Band gap
- CeRh2Si2: 0 eV
- CeRu2Ge2: 0 eV
- CeIr2: 0 eV
- CeFe2Al10: 0.06 eV
- cerium metal: 0 eV
- Cu2CeSe3: 0.22 eV
- cerium scandate (CeScO3): 2.91 eV
- CeAgSb2: 0 eV
- Ce4Si3S12: 2.38 eV
- CeCd3P3: 0.75 eV